Values from experiment

Experiment gives Ga1.6In0.4O3 (C2/m, monoclinic beta-Ga2O3 type, C2/m setting) a unit cell of a = 12.51 Å, b = 3.11 Å, c = 5.88 Å. Experiment gives LiH4SNO4 (Pca21, 300 K) a unit cell of a = 10.19 Å, b = 5 Å, c = 17.13 Å, 9.9 Å³ per atom. Experiments find that Sc0.25Nb0.75Fe2 (P63/mmc, 300 K) has a unit cell of a = 4.87 Å, c = 7.95 Å. Experiment gives C26H12Br4GaS14 (P21/m, 298 K) a unit cell of 16.3 Å³ per atom. Experiment gives CeMg (Pm-3m) a unit cell of a = 3.9 Å, 29.6 Å³ per atom. Experiment gives Y2Ti2O7 (Fd-3m, 293 K) a unit cell of a = 10.1 Å, 11.7 Å³ per atom. Experiment gives C12H10F4Te (P-1, 295 K) a unit cell of 11.0 Å³ per atom. Experiment gives S2N2 (P21/c, 143 K) a unit cell of a = 4.49 Å, b = 3.77 Å, c = 8.45 Å. Experiment gives Cr1.68Mn0.32GaC (P63/mmc) a unit cell of a = 2.89 Å, c = 12.61 Å. Experiment gives Ba2Bi3 (Immm, 293 K) a unit cell of a = 4.82 Å, b = 7.99 Å, c = 9.98 Å, 38.4 Å³ per atom. Experiment gives SrPd5 (P6/mmm) a unit cell of a = 5.41 Å, c = 4.42 Å. Experiment gives K2V3O8 (P4bm, fresnoite, 300 K) a unit cell of a = 8.87 Å, c = 5.21 Å. Experiment gives Ga0.9Fe1.1O3 (Pna21, powder, orthorhombic Pc21n, Pc21n setting, 300 K) a unit cell of a = 8.74 Å, b = 9.39 Å, c = 5.08 Å. Experiment gives CsU2O6 (R-3) a unit cell of a = 15.42 Å, c = 19.18 Å, 18.3 Å³ per atom. Experiment gives Ca3Ti2O7 (Cmc21, powder, 295 K) a unit cell of a = 19.51 Å. Experiments find that BH5N2F4 (C2/c) has a unit cell of 8.9 Å³ per atom.